Reported measurements

According to lab measurements, NbNi3 (Pmmn) has a unit cell of a = 4.26 Å, b = 5.116 Å, c = 4.565 Å, 12.44 Å³ per atom.
In the laboratory, Sr2InPt2 (C2/c) shows a unit cell of 24.86 Å³ per atom.
In the laboratory, H8C3NCl (P21/c, 293 K) shows a unit cell of a = 5.255 Å.
In the laboratory, NdMnSi2 (Cmcm, powder) shows a unit cell of a = 4.072 Å, b = 17.49 Å, c = 4.017 Å.
According to lab measurements, CsPbF3 (R3c) has a unit cell of a = 6.85 Å, c = 16.12 Å, 21.84 Å³ per atom.
According to lab measurements, Co2Ti0.4V0.6Sn (Fm-3m) has a unit cell of a = 5.988 Å.
In the laboratory, KHI2F12 (I4/mcm, 113 K) shows a unit cell of a = 9.706 Å, c = 10.548 Å, 15.53 Å³ per atom.
According to lab measurements, CuC6N8H10Cl4 (P21/c, 150 K) has a unit cell of 11.56 Å³ per atom.
According to lab measurements, NaPN2 (I-42d) has a unit cell of a = 4.972 Å, c = 6.976 Å.
According to lab measurements, MnH7C2NCl2O2 (C2/c, 293 K) has a unit cell of 11.58 Å³ per atom.
In the laboratory, Ba5Cu4ClF17 (P-62m) shows a unit cell of a = 10.731 Å, c = 12.803 Å, 15.76 Å³ per atom.
In the laboratory, KH3C6SNO3F9 (C2/c, 173 K) shows a unit cell of 13.10 Å³ per atom.